The accepted value for the band gap of GaInP2 is approximately 1.9 eV. The band gap of InOOH is 3.7 eV. Take the band gap of AgInO2 to be around 1.92 eV. The valence and conduction bands of AuIn5Te8 are separated by about 0.77 eV. The band gap of In(PO3)3 is around 5.6 eV. Ba5In4Te4S7 is known to have a band gap of 2.13 eV. Ce3PdIn11 is a metallic conductor, and has no band gap. CsInSnS4 is a semiconductor. Its band gap is approximately 2.92 eV. The band gap of Al0.25Ga0.25In0.5P is 2.25 eV. Ce3PtIn11 has no band gap: it is a metal.